Measured properties

BaZrO3 (Pm-3m, powder): Sr fraction x in Ba1-xSrxZrO3 at which the room-temperature structure changes from cubic Pm-3m (lower x) to tetragonal I4/mcm (higher x) | lab-measured | value 0.2 Sr fraction x
LaRhO3 (Pnma, film, 12 nm): Sr fraction x on the La site at which La1-xSrxRhO3 films on LaAlO3 turn from insulating to metallic (the transport gap closes) as x rises | lab-measured | value 0.35 Sr fraction x